| Compound | Forbidden gap (eV) |
|---|---|
| MgTi(NiSb)2 | 0.22 |
| V0.3333TiS2 | 0 |
| Rb1.54Cu0.77Ti7.23O16 | 2.35 |
| barium titanium trisulfide (BaTiS3) | 0.3 |
| TiNi2Al | 0 |
| zinc metatitanate (ZnTiO3) | 3.1 |